Measured properties

- InAs (F-43m, 300 K): thermal conductivity (measured) 30 W/(m K)
- NdGaO3 (Pnma, 295 K): thermal conductivity (measured) 6.8 W/(m K)
- KBF4 (Pnma, polycrystal, 95% dense, 295 K): thermal conductivity (measured) 0.55 W/(m K)
- CoSi (P213, polycrystal, subtracted, 295 K): thermal conductivity (measured) 12 W/(m K)
- CuFeS2 (I-42d, 300 K): thermal conductivity (measured) 5.7 W/(m K)
- NbFeSb (F-43m, polycrystal, 99% dense, subtracted, 295 K): thermal conductivity (measured) 17 W/(m K)
- MoS2 (P63/mmc, along c, 295 K): thermal conductivity (measured) 3.5 W/(m K)
- Pb0.7Sn0.3Te0.5Se0.5 (Fm-3m, subtracted, 295 K): thermal conductivity (measured) 0.52 W/(m K)
- Cu2ZnGeTe4 (I-42m, subtracted, 295 K): thermal conductivity (measured) 3.8 W/(m K)
- CuBiSeCl2 (Pnma, polycrystal, 88% dense, 295 K): thermal conductivity (measured) 0.27 W/(m K)
- CrSi2 (P6222, polycrystal, 94% dense, subtracted, 300 K): thermal conductivity (measured) 12 W/(m K)
- CuCo0.5Sn1.5S4 (Fd-3m, 97.81% dense, 323 K): thermal conductivity (measured) 1 W/(m K)